Pt₂SnU₂ is a metal (Eg = 0 eV). UAsTe is a metal, with no forbidden gap. What is the forbidden gap of UFe₂Ge₂? It has none, as it is a metal. What is the forbidden gap of UIr₃B₂? It has none, as it is a metal. UIr₂Zn₂₀ has a forbidden gap of 0 eV. It is a metal. U₂SnRh₂ has a forbidden gap of 0 eV. It is a metal. Tm has no forbidden gap: it is a metal. Lu0.5Tm0.5VO4 has a forbidden gap of 3.66 eV. Eg(TmTe) = 0.3 eV. CeTmS₃ is known to have a forbidden gap of 1.3 eV.